Some typical values of the band gap are 2.4 eV for CdTm2S4 and 2.43 eV for Hg3AsS4Br.